Table 2. Gap of some solids
Material	E_g (eV)
Sc6NiTe2	0
Te	0.33
In4Te3	0.48
Bi2TeSe2	0.25